The forbidden gap in RbZn2BO3Cl2 amounts to approximately 6.26 eV. With a forbidden gap of 3.25 eV, Na2ZnGe2S6 is a wide-gap material.